Band gap
- Ag7PbP3S12: 2.09 eV
- ScNb(PbO3)2: 3.2 eV
- Pb: 0 eV
- Nb3Pb: 0 eV